The valence and conduction bands of Ca₂FeClO₃ are separated by approximately 2.19 eV. How wide is the energy gap in CsCa₂Nb₃O₁₀? It's 3.65 eV. The valence and conduction bands of dicalcium stannide (Ca₂Sn) are separated by 0.9 eV. The energy gap of Sr₂CaMoO₆ is 2.7 eV. Take the energy gap of Ca₂ZnN₂ to be 1.6 eV. How wide is the energy gap in Ca₂CdP₂? It's 1.98 eV.